SrCdSiS₄
Band gap: 3.61 eV

CdGa₂O₄
Band gap: 3.5 eV

CdYb₂S₄
Band gap: 2.5 eV

CdCr₂S₄
Band gap: 1.6 eV